Table 5. Band gap of some solids
Material	Eg (eV)
TiIrSb	2.4
K₃Sm(AsS₄)₂	2.2
K₂EuGeSe₅	1.84
K₃Ta₂S₁₁	2.21